Measurements on SrSi2 (P4132, polycrystal, elastic) yield a Debye temperature of 380 K. By experiment, one obtains for HfRhGe (P-62m, calorimetric) a Debye temperature of 310 K. By experiment, one obtains for Pb1.8Bi0.2Pd (I4/mcm, calorimetric) a Debye temperature of 158.7 K. By experiment, one obtains for TeO2 (P43212, calorimetric) a Debye temperature of 232 K.